Bandgap
- FeSb₂Te: 0.27 eV
- RbFe₂As₂: 0 eV
- LuFe₂O₄: 0.5 eV
- La₄FeSb₂S₁₀: 1.0 eV
- FeAsS: 0.78 eV
- FeNb₂O₆: 2.08 eV